Ag₂Mo₂O₇ ($E_g$ = 2.63 eV) is a semiconductor.

MgWO₄ possesses an energy gap of 4.06 eV.